| Crystal | Bandgap (eV) |
|---|---|
| TmVO₄ | 3.7 |
| Na₂MoO₄ | 4.57 |
| Er₂Ti₂S₂O₅ | 1.94 |
| CsGeB₃O₇ | 5.76 |
| Co₂GeO₄ | 3.16 |
| MnV₂O₆ | 1.31 |